Nb3Si is a metal (E_g = 0 eV). The accepted value for the forbidden gap of Sr2CrNbO6 is 2.36 eV. Take the forbidden gap of lithium metaniobate (LiNbO3) to be approximately 4.0 eV. NbS3 (P21/m) possesses a forbidden gap of 0.38 eV. Calcium pyroniobate has a forbidden gap of approximately 4.3 eV. Another example is europium orthoniobate, with a forbidden gap of approximately 4.73 eV. The accepted value for the forbidden gap of Nb3Se12I is 0.2 eV. Nb2SnO6 is characterized by a forbidden gap of about 2.3 eV. The forbidden gap is 3.95 eV in La3Ga5.5Nb0.5O14, against 3.35 eV in Ba0.4Sr0.6Nb2O6.